For SnCu5, the bandgap is zero. What is the bandgap of Rb2CuCl2Br2? It is about 1.88 eV. CuH3C4IN possesses a bandgap of 2.28 eV. CuNbO3 (monoclinic) is a semiconductor whose bandgap is 2.0 eV. Eg(Cu3YS3) = 1.78 eV. What is the bandgap of CuInGeSe4? It is around 1.26 eV.